Forbidden gap
- BaY2NiO5: 2.3 eV
- Sr3Sc2Ag2Se2O5: 2.4 eV